- TePb (Fm-3m): Upper bound on the solubility of Ni in melt-grown PbTe (y in Pb1-yNiyTe, in mol%); with 1 mol% Ni in the charge, the excess forms inclusions close to NiTe: value (measured) 0.35 mol%
- MgB2 (P6/mmm): Largest share of Mg that could be replaced by Cu in the MgB2 lattice, with CuB24 as the Cu source; up to this amount the lattice parameters contract slightly, in proportion to the Cu content: value (measured) 3 mol%